Laboratory data

- C2H8N2 (P21/c, 293 K): Lattice constant b of the pressure-frozen P21/c polymorph of 1,2-diaminoethane (later named phase III, distinct from the ambient-pressure form) under 0.3 GPa at 293 K: value (lab-measured) 5.132 A
- ZrO2 (Fm-3m, powder): Lattice constant of cubic (fluorite) zirconia with 8 mol% Y2O3, compressed to 35.9 GPa in neon at room temperature; the sample is pseudo-cubic tetragonal at ambient pressure and cubic above about 31 GPa: value (lab-measured) 4.907 A
- MgO (Fm-3m, powder, 298 K): Rh-O nearest-neighbour bond length around Rh3+ on Mg sites in MgO (about 0.3 wt% Rh, mostly near the surface), by Rh K-edge EXAFS at 298 K; uncertainty 0.01 A, coordination number 6.6; shorter than the host's Mg-O bond of 2.11 A: value (lab-measured) 2.06 A
- K2PdCl4 (P4/mmm, 290 K): Pd-halogen bond length, averaged over the disordered Cl/Br site, with 58% of the Cl replaced by Br (2.313 A in pure K2PdCl4): value (lab-measured) 2.4 A
- B13C2 (R-3m, 293 K): Hexagonal lattice constant c under quasi-hydrostatic compression of 65 GPa, down from 12.0661 Å at ambient pressure, with no phase transition: value (lab-measured) 11.181 A
- VS2 (P-3m1, nanostructure): In-plane (110) lattice-plane spacing (half of a) of VS2 with 10% of the V replaced by Mo; undoped VS2 made the same way also gives 1.61 A, so no change at this precision: value (lab-measured) 1.61 A
- Bi2TeSe2 (R-3m, powder): lattice constant c (hexagonal axes) of the R-3m phase compressed to 7.9 GPa (29.1356 A at 0.4 GPa): value (lab-measured) 27.66 A
- InN (P63mc, film): Mean In-N nearest-neighbour bond length with 89.5% of the In in InN replaced by Ga (uncertainty 0.01 A; 2.15 A in pure InN): value (lab-measured) 2.1 A